Ba2Mn2Sb2O has a 0.59 eV band gap. It takes around 2.17 eV to lift an electron across the band gap of Li2MnO3.